For Zn3Ta2O8, $E_g$ = 4.5 eV. Ti0.9375V0.0625O2 possesses an energy gap of 2.91 eV.